It takes about 2.47 eV to lift an electron across the bandgap of PbBiO2Br. NiOOH is a semiconductor with a bandgap of around 1.75 eV. It takes 3.8 eV to lift an electron across the bandgap of YInO3. How wide is the bandgap in Ca2V2O7? It's 2.67 eV. It takes about 3.7 eV to lift an electron across the bandgap of TmVO4. The conduction band of Bi2ClIO2 lies approximately 1.86 eV above its valence band. ZnBaOS possesses a bandgap of approximately 3.9 eV. What is the bandgap of Ti4Ir2O? It has none, as it is a metal. The bandgap of Cu3LiSn2O6 (2.2 eV) is narrower than that of AgIn(WO4)2 (3.12 eV).